Consider Ru₂Ge₃ (high-temperature), which has a gap of approximately 0.34 eV. For LuB₂Ru₃, the gap is zero. URuAl is metallic, so its gap is 0 eV. RuSi0.5Ge0.5 ($E_g$ = 0.2 eV) is a narrow-gap material. Consider Ru₂Si₃ (orthorhombic), which has a gap of about 1.08 eV. NbRu₃ is a metal, with no gap.